Reported measurements

WO2 (P21/c, polycrystal) by measurement -> unit cell a = 5.575 Å, b = 4.9 Å, c = 5.663 Å
K2NaV5H10O19 (P-1, 298 K) by measurement -> unit cell 11.33 Å³ per atom
MgEr2Se4 (Fd-3m, powder) by measurement -> unit cell a = 11.509 Å
NdNi5Sn (P63/mmc) by measurement -> unit cell a = 4.923 Å
K5InMo4O16 (Cc) by measurement -> unit cell 16.25 Å³ per atom
GeB5H11C3 (P2/c, 298 K) by measurement -> unit cell 9.99 Å³ per atom
PH17C5N2O4 (P212121, 293 K) by measurement -> unit cell a = 8.564 Å, b = 9.593 Å, c = 11.607 Å, 8.22 Å³ per atom
HoTaO4 (P2/c, powder, 300 K) by measurement -> unit cell b = 5.453 Å
CsCuS2Se2 (P212121) by measurement -> unit cell a = 5.439 Å, b = 8.878 Å, c = 13.762 Å
Ag3O4 (P21/c) by measurement -> unit cell 12.84 Å³ per atom
H7C2N6O (P21/c, 173 K) by measurement -> unit cell 8.35 Å³ per atom
CaZn(SiO3)2 (C2/c, powder) by measurement -> unit cell a = 9.803 Å, c = 5.243 Å
MnTe (P63/mmc, polycrystal, 4 K) by measurement -> unit cell a = 4.116 Å, c = 6.661 Å
Na3GaS3 (P21/c) by measurement -> unit cell 22.40 Å³ per atom
Ni10SnP3 (P-3m1) by measurement -> unit cell a = 7.674 Å, c = 9.621 Å, 11.68 Å³ per atom
Cs2PuCl4O2 (C2/m, 100 K) by measurement -> unit cell 28.58 Å³ per atom